The valence and conduction bands of In2FeS3.6Se0.4 are separated by 1.33 eV. FeCo is a metal, with no forbidden gap. The valence and conduction bands of Fe₂O₃ are separated by around 2.2 eV. CaFe₂O₄ is a semiconductor with a forbidden gap of about 1.9 eV. Another example is CaFeOS, with a forbidden gap of 1.43 eV. What is the forbidden gap of FeAsS? It is 0.78 eV. Fe₃Al has a forbidden gap of 0 eV. It is a metal. For Fe₅SiB₂, the forbidden gap is zero. SrFe₄As₁₂ has a forbidden gap of 0 eV. It is a metal. Dy(FeGe)₂ has a forbidden gap of 0 eV. It is a metal.